Another example is lithium gallium telluride, with a band gap of 2.31 eV. Ag0.5Ga0.5Ge0.5Se2's band gap is around 1.86 eV.